| Material | Band gap (eV) |
|---|---|
| CuLa3GeS7 | 2.57 |
| SrZnGeS4 | 3.63 |
| Cu2BaSnSeS3 | 1.8 |
| AgHgPS4 | 2.63 |
| KFeS2 | 0.35 |
| ZnDy2S4 | 3.1 |